The conduction band of Rb1.54Cu0.77Ti7.23O16 lies 2.35 eV above its valence band.

How wide is the band gap in BaTi(PO4)2? It's about 3.8 eV.

The band gap in Sr2Ti0.6Mn0.4O4 amounts to approximately 1.8 eV.

Ti2InN is a metal, with no band gap.